| Compound | Bandgap (eV) |
|---|---|
| Ni0.5Zn0.5Fe2O4 | 2.02 |
| HoFe0.5Cr0.5O3 | 1.94 |
| FeB | 0 |
| FeGe | 0 |
| In₂FeS₄ | 1.38 |
| Ho(FeGe)₂ | 0 |